Values from experiment

Experiment gives In2O3 (Ia-3, at 10 K, by Raman spectroscopy, on a single crystal) a highest zone-centre phonon of 636 cm⁻¹.

Experiment gives Si3P4 (P-43m, nanostructure) a highest zone-centre phonon of 494 cm⁻¹.

Experiments find that MgAl2O4 (Fd-3m, cubic spinel) has a highest zone-centre phonon of 782 cm⁻¹.

Experiments find that CuGeO3 (Pmma) has a highest zone-centre phonon of 879 cm⁻¹.